How wide is the band gap in Cs4MnSb2Cl12? It's approximately 2.98 eV.

How wide is the band gap in Cs2SnS14? It's 2.44 eV.

The valence and conduction bands of CsCu5Se3 are separated by 1.4 eV.

$E_g$(CsI3) = 1.79 eV.